CdAg is a metal (E_g = 0 eV). K2Cd3Te4 is known to have a band gap of approximately 2.26 eV. Ba2Cd2Cu2S5 exhibits a band gap of 2.21 eV. The band gap of BaCdGeSe4 is 1.77 eV.